Tm(FeGe)₂ has a gap of 0 eV. It is a metal. For UIrGe, the gap is zero. HgEuGeSe₄ (E_g = 1.97 eV) is a semiconductor. For PtGe₂, the gap is zero. EuCdGeSe₄ is a semiconductor with a gap of approximately 2.25 eV. GeZr₃ is metallic, so its gap is 0 eV. BaGe₃ has a gap of 0 eV. It is a metal. Going from Cu₂ZnGeS₄ (orthorhombic) to Li0.1Zn0.9Ge1.1Ga0.9N3, the gap rises from 2.1 eV to 3.1 eV. UPt₂Ge₂ is a metal, with no gap.